Laboratory data

Measurements on C5H4 (P21, 296 K) yield a unit cell of 10.06 Å³ per atom. Measurements on Rb3PbCl5 (Pnma) yield a unit cell of a = 8.635 Å, b = 15.731 Å, c = 8.389 Å, 31.65 Å³ per atom. Measurements on Ba6Er2Ti4O17 (P63/mmc, powder, 12-layer hexagonal perovskite, 300 K) yield a unit cell of a = 5.939 Å. By experiment, one obtains for Ba(GeAs)2 (P42mc) a unit cell of a = 7.786 Å, c = 8.664 Å. By experiment, one obtains for LiCuBP2O11 (P61, 293 K) a unit cell of a = 9.52 Å, c = 15.438 Å, 12.62 Å³ per atom. Measurements on CrFe2Si (Fm-3m, powder, 295 K) yield a unit cell of a = 5.668 Å. Measurements on Na4SnTe4 (P212121) yield a unit cell of a = 8.658 Å, b = 8.84 Å, c = 15.269 Å, 32.46 Å³ per atom. By experiment, one obtains for UReB3 (P63/mmc) a unit cell of a = 5.083 Å, c = 5.095 Å, 11.40 Å³ per atom. Measurements on Al2O3 (R-3c) yield a unit cell of a = 4.766 Å, c = 13.01 Å, 8.53 Å³ per atom. Measurements on K2B2S7 (C2/c) yield a unit cell of 22.50 Å³ per atom. By experiment, one obtains for SrSn2As2 (R-3m) a unit cell of a = 4.204 Å, c = 26.726 Å, 27.27 Å³ per atom. Measurements on C9H6N2O2 (P-1, 298 K) yield a unit cell of 10.31 Å³ per atom. By experiment, one obtains for TiVZrNb (Im-3m) a unit cell of a = 3.318 Å. Measurements on YCuMg (P-62m) yield a unit cell of a = 7.445 Å, c = 3.995 Å. By experiment, one obtains for YB2C2 (P4/mbm, polycrystal) a unit cell of c = 3.551 Å. Measurements on Rb6Si3O9 (P21/c) yield a unit cell of a = 6.56 Å, b = 13.297 Å, c = 16.476 Å. By experiment, one obtains for MgCd3 (P63/mmc) a unit cell of a = 6.234 Å, c = 5.045 Å, 21.22 Å³ per atom. By experiment, one obtains for CdAg4Ge2S7 (Cc) a unit cell of 22.37 Å³ per atom. By experiment, one obtains for CaCrO3 (Pnma, powder, 295 K) a unit cell of a = 5.318 Å. Measurements on SrCdF4 (Fm-3m) yield a unit cell of a = 5.606 Å. By experiment, one obtains for Na3TaF8 (C2/c) a unit cell of a = 11.52 Å, b = 5.38 Å, c = 11.21 Å. Measurements on K3NdAs2S8 (C2/c, 180 K) yield a unit cell of 27.57 Å³ per atom. By experiment, one obtains for Eu2ScNbO7 (Fd-3m) a unit cell of a = 10.45 Å. By experiment, one obtains for C6HO4N2Cl3 (P21/c, 153 K) a unit cell of 14.81 Å³ per atom. Measurements on Fe1.25Mn0.75CrAl (Fm-3m) yield a unit cell of a = 5.804 Å. By experiment, one obtains for LaNi5 (P6/mmm, powder) a unit cell of a = 5.016 Å, c = 3.982 Å. By experiment, one obtains for ScNiGe (Pnma, powder) a unit cell of c = 7.083 Å. By experiment, one obtains for FeHO2 (Cmc21) a unit cell of a = 3.07 Å, b = 12.53 Å, c = 3.876 Å, 9.32 Å³ per atom. Measurements on BaLiCoF6 (P21/c) yield a unit cell of 13.24 Å³ per atom. By experiment, one obtains for CoC6O8N10H16 (P-1, 193 K) a unit cell of 8.76 Å³ per atom. By experiment, one obtains for Sr2TaAlO6 (Fm-3m, polycrystal) a unit cell of a = 7.795 Å. Measurements on C11H8S5 (C2/m, 298 K) yield a unit cell of 13.14 Å³ per atom.